The forbidden gap in Pb14As6S23 amounts to approximately 1.38 eV.

Consider CsCu5S3, which has a forbidden gap of about 1.41 eV.

CuPbAsS3 is known to have a forbidden gap of about 1.33 eV.

BiSI is a semiconductor whose forbidden gap is 1.63 eV.